NdCrO₃ possesses a band gap of around 3.1 eV. Another example is LiNiO₂, with a band gap of approximately 0.4 eV.